| Crystal | E_g (eV) |
|---|---|
| MgMoO4 | 4.97 |
| Mg2Ge0.4Si0.6 | 0.75 |